| Material | E_g (eV) |
|---|---|
| Na8Eu2(Ge2S6)2 | 2.15 |
| Na2In2GeSe6 | 2.47 |
| GeS2 | 3.4 |
| Cr2Ge2Te6 | 0.6 |
| Li0.1Zn0.9Ge1.1Ga0.9N3 | 3.1 |
| Ta5Ge3 | 0 |